It takes 0.9 eV to lift an electron across the band gap of AgAsSe₂. Ag₈SiSe₆ is a semiconductor with a band gap of 0.97 eV. GaS0.37Se0.63 has a 2.24 eV band gap. The valence and conduction bands of Zn0.92Cd0.08Se are separated by approximately 2.61 eV. Rhodium diselenide is a semiconductor with a band gap of 0.6 eV. What is the band gap of zinc(II) selenide? It is about 2.7 eV. Take the band gap of Cu2GeS1.8Se1.2 to be approximately 1.43 eV. The conduction band of SrHgGeSe₄ lies 2.42 eV above its valence band. The valence and conduction bands of Sr₂V₂Se₃O₁₃ are separated by 2.96 eV. Consider AgGaGe₂Se₆, which has a band gap of around 2.15 eV.